Consider Dy3GaS6, which has a bandgap of 2.8 eV. NaInS1.5Se0.5 has a bandgap of 2.89 eV. The bandgap of PbGa2S4 (2.38 eV) is narrower than that of cadmium thioaluminate (4.2 eV). BaGa2SiS6 is a wide-gap material. Its bandgap is 3.75 eV. Germanium monosulfide is known to have a bandgap of 1.65 eV. The bandgap in CsTaGeS5 amounts to around 1.99 eV. ZnIn2S4 (hexagonal) possesses a bandgap of 2.29 eV. K3Cu3Th2S7 and Nd2SO2 have bandgaps of 2.49 and 4.28 eV, respectively.